GeIrTi is metallic, so its energy gap is 0 eV.

For silver indium telluride, Eg = 0.96 eV.

What is the energy gap of Cu0.88Ag0.1InTe2? It is approximately 0.96 eV.

Pd2HfIn is metallic, so its energy gap is 0 eV.

In3Sn is a metal (Eg = 0 eV).

Eg(In0.82Ga0.18As) = 0.54 eV.

CuGa0.75In0.25Se2 has a wider energy gap (1.46 eV) than Na3In2P3 (1.27 eV).

Going from NaInS2 to indium trifluoride, the energy gap rises from 2.3 eV to 8.2 eV.